Consider La2Co2Se2O3, which has an energy gap of 1.4 eV. What is the energy gap of NH4H2PO4? It is around 6.8 eV. The energy gap of Bi4BrI3O4 (1.78 eV) is narrower than that of scandium phosphate (7.2 eV). The accepted value for the energy gap of Bi2O2(BO2(OH)) is 2.85 eV. The accepted value for the energy gap of C24H26N2O2S2 is 2.74 eV.